Y6Ge2.5S14 has a 1.71 eV bandgap. Ru2YZn20 has no bandgap: it is a metal. YTiO3 is a semiconductor whose bandgap is around 1.0 eV. Rh5Y is metallic, so its bandgap is 0 eV. YHg3 has no bandgap: it is a metal. The accepted value for the bandgap of LaS3Y is around 2.0 eV.